The forbidden gap in Li2Nd2Ti3O10 amounts to 3.65 eV. Neodymium (Nd) has a forbidden gap of 0 eV. It is a metal. The forbidden gap in Nd2SO2 amounts to approximately 4.28 eV. Neodymium gallate possesses a forbidden gap of 3.8 eV. NdCuO2 possesses a forbidden gap of 3.14 eV. Neodymium(III) oxide (Nd2O3) is known to have a forbidden gap of 4.6 eV.